LuRh5 is metallic, so its gap is 0 eV.

Lutetium orthosilicate (Lu2SiO5) is an insulator. Its gap is 6.6 eV.

LuRh4B4 is a metal, with no gap.

The accepted value for the gap of Lu0.5Nd0.5VO4 is approximately 3.65 eV.

LuRu2 is metallic, so its gap is 0 eV.

Lu0.5Dy0.5VO4 is a wide-gap material with a gap of 3.64 eV.